For BaTi(PO4)2, the bandgap is about 3.8 eV.

CuBaSiTe3's bandgap is approximately 1.65 eV.

BaZrN2 is a semiconductor with a bandgap of 1.97 eV.

Another example is Ba2Sb2O2S3, with a bandgap of approximately 2.78 eV.

Ba2FeSbS5 has a 0.95 eV bandgap.

BaFe2Al9 is a metal (E_g = 0 eV).